UAu2Si2 is a metallic conductor, and has no band gap.

ScAu has a band gap of 0 eV. It is a metal.

Ta3Au is a metal, with no band gap.

For EuAuSb, the band gap is zero.

Au2Al has a band gap of 0 eV. It is a metal.

What is the band gap of BaAu2S2? It is approximately 2.49 eV.

The band gap of CaAu5 is 0 eV, as it is metallic.

The conduction band of Rb2Au2I6 lies 1.11 eV above its valence band.

Take the band gap of K2Au2SnS4 to be 2.78 eV.

For cesium auride, the band gap is around 2.5 eV.